Li4CdSn2S7 is a semiconductor whose gap is 2.59 eV. For iron germanium sulfide, Eg = 1.36 eV. The accepted value for the gap of Cu2ZnSnS0.92Se3.08 is around 1.19 eV. The valence and conduction bands of KCu3S2 are separated by around 1.46 eV. For Cu3Cd2In3S8, Eg = 1.43 eV. What is the gap of TaCuS3? It is 1.24 eV.